Measurements on TaC0.994 (Fm-3m) yield a Young's modulus of 537 GPa.

By experiment, one obtains for Ba0.42Ni4Sb8.2Sn3.8 (Im-3, 98% dense, 295 K) a Young's modulus of 108 GPa.

By experiment, one obtains for Ta0.54Fe0.37Al0.09 (R-3m) a Young's modulus of 267 GPa.

By experiment, one obtains for Bi2Te3 (R-3m, polycrystal, 300 K) a Young's modulus of 47 GPa.

By experiment, one obtains for Ga2O3 (Pna21, film, (001) face) a Young's modulus of 256.1 GPa.

Measurements on Er4Hf3O12 (Fm-3m, 295 K) yield a Young's modulus of 205 GPa.

Measurements on Fe2B (I4/mcm) yield a Young's modulus of 290 GPa.

Measurements on La0.5Ho2.5NbO7 (C2221, 96.3% dense) yield a Young's modulus of 187 GPa.